| Material | Eg (eV) |
|---|---|
| V₅Ge₃ | 0 |
| Pb₂GeS₄ | 2.29 |
| BaGe₇P₁₂ | 1.6 |
| Cu1.10Ga1.09Ge0.91S4 | 2.49 |
| UCoGe | 0 |
| Ag₂BaGeSe₄ | 1.57 |
| Sr1.3Pb0.7GeSe4 | 1.65 |
| GeP | 0.9 |
| LiPd₂Ge | 0 |
| Y₂AlGe₃ | 0 |